The band gap in YVSe₂O₈ amounts to 2.7 eV.

ScV0.3P0.7O4 has a 3.94 eV band gap.

ScV0.4P0.6O4 has a 3.61 eV band gap.

ScV₆Sn₆ is metallic, so its band gap is 0 eV.